The band gap is 2.3 eV for C22H18NPCuI and 1.0 eV for Cu3AsS3.